Some typical values of the gap are 4.0 eV for K3Ta3B2O12, 2.09 eV for B4C, 3.1 eV for BS, 1.8 eV for Cs3BAs2, 0.2 eV for YCrB4, 0 eV for Mn5SiB2, 3.73 eV for AlSnBO4, 0 eV for B2OsY, 7.08 eV for GdAl3(BO3)4 and 2.0 eV for BP.